What is the bandgap of IrSiY? It has none, as it is a metal. For GeIrTi, the bandgap is zero. Iridium(III) iodide (IrI₃) is a semiconductor whose bandgap is 1.49 eV. UIr₃ is metallic, so its bandgap is 0 eV. IrSb₂ ($E_g$ = 0.98 eV) is a semiconductor. For La₃Ir₃O₁₁, the bandgap is around 0.06 eV.